Some typical values of the band gap are 4.7 eV for Y2O2S, 6.1 eV for SrY2O4, 0 eV for YSi2, 0 eV for YNiGe3, 2.71 eV for BiYWO6, 0 eV for YbNiSn, 5.0 eV for YbAlO3, 0 eV for YbPd2Si2, 0 eV for YbNi2Ge2 and 2.1 eV for YbFeO3.